The band gap of Hg2Mg is 0 eV, as it is metallic.

MgZn is metallic, so its band gap is 0 eV.

CeMg2Cu9 has a band gap of 0 eV. It is a metal.

$E_g$(Mg(ScSe2)2) = 2.3 eV.

The band gap of Cs2MgSn3Se8 is about 1.92 eV.

Sr2Mg(BO3)2 exhibits a band gap of approximately 7.21 eV.

MgAl2S4 exhibits a band gap of around 4.14 eV.

LaMg is a metal, with no band gap.

Mg3Sb1.1Bi0.9 ($E_g$ = 0.24 eV) is a narrow-gap material.

Mg3Sb1.5Bi0.5 ($E_g$ = 0.28 eV) is a narrow-gap material.